Table 8. Band gap of some solids
Material	$E_g$ (eV)
copper indium sulfide	1.53
plutonium monosulphide (PuS)	0.24
Cu3PS3Se	2.06
La4FeSb2S10	1.0
Li2PbGeS4	2.41
iron(II) sulfide	0.1